Reported measurements

K2TeH6SeO10 (C2/c, 293 K) | measured | unit cell 12.38 Å³ per atom
C5H11MnNO6 (Cc, monoclinic perovskite-like, ordered cation, 100 K) | measured | unit cell a = 14.345 Å, b = 8.323 Å, c = 8.879 Å
YIn3 (Pm-3m) | measured | unit cell a = 4.6 Å, 24.33 Å³ per atom
Rh3Bi14 (Fddd, powder, orthorhombic Fddd) | measured | unit cell a = 6.891 Å, b = 17.388 Å, c = 31.718 Å
AsPb2Cl2O3 (P21/m) | measured | unit cell 20.57 Å³ per atom
BaZnBi2 (I4/mmm, powder, tetragonal, SrMnBi2-type) | measured | unit cell a = 4.855 Å, c = 21.983 Å
GdAl3Pb2O8 (Pn-3m) | measured | unit cell a = 9.445 Å, 15.04 Å³ per atom
CaCO3 (C2/c) | measured | unit cell 12.03 Å³ per atom
LiMgCoF6 (P42/mnm) | measured | unit cell a = 4.604 Å, c = 9.051 Å
C20H26N2O4 (P21/c, 295 K) | measured | unit cell a = 11.67 Å, b = 20.935 Å, c = 12.999 Å
SrCo2P2 (I4/mmm) | measured | unit cell a = 3.794 Å, c = 11.61 Å, 16.71 Å³ per atom
Gd2Hf2O7 (Fd-3m, powder, ordered cubic pyrochlore) | measured | unit cell a = 10.49 Å
Ag2CuMnF7 (Imma) | measured | unit cell b = 10.502 Å, c = 7.645 Å
Tb (Im-3m) | measured | unit cell a = 4.02 Å, 32.48 Å³ per atom
SbSBr (Pnma) | measured | unit cell a = 8.2 Å, b = 3.95 Å, c = 9.7 Å, 26.18 Å³ per atom
K2ZnSe2 (Ibam, powder) | measured | unit cell b = 13.114 Å
Sm9Ga4 (I4/m) | measured | unit cell a = 11.94 Å, c = 5.081 Å, 27.86 Å³ per atom
N2H8CuC4O5 (P212121, 206 K) | measured | unit cell a = 5.229 Å, b = 10.824 Å, c = 13.514 Å, 9.56 Å³ per atom
PrOsPO (P4/nmm) | measured | unit cell a = 4.021 Å, c = 8.241 Å
LiBC (P63/mmc, powder) | measured | unit cell a = 2.75 Å, c = 7.054 Å
MgCr2O4 (Fd-3m, powder, cubic spinel, 20 K) | measured | unit cell a = 8.32 Å
Pr4PClO8 (Pmn21, 293 K) | measured | unit cell a = 13.152 Å, b = 5.821 Å, c = 5.821 Å, 15.92 Å³ per atom
SmCuSi (P63/mmc) | measured | unit cell a = 4.185 Å, c = 7.669 Å, 19.39 Å³ per atom
ScMn6Ge6 (P6/mmm, powder, 300 K) | measured | unit cell a = 5.161 Å, c = 8.076 Å